The band gap of Sr2MgWO6 (3.6 eV) is narrower than that of SrNb2O6 (4.18 eV).

Sr0.95Ti0.995Cu0.005O3 is a wide-gap material with a band gap of around 3.3 eV.

Take the band gap of Sr2IrO4 to be 0.62 eV.